The valence and conduction bands of InTe are separated by 0.22 eV. HgIn2Se4 is characterized by a band gap of approximately 1.45 eV. LuIn3 is a metal, with no band gap. For Ga0.6In1.4Se3, E_g = 2.09 eV. How wide is the band gap in CsCdInTe3? It's 1.78 eV. With a band gap of 4.0 eV, LiInO2 is a wide-gap material. The band gap in SnIn4S8 amounts to approximately 2.0 eV. The band gap in Ca2InSbO6 amounts to 4.5 eV. The accepted value for the band gap of Zn3GaInS6 is 3.26 eV. Ag0.5In0.5ZnS2 is characterized by a band gap of 1.95 eV.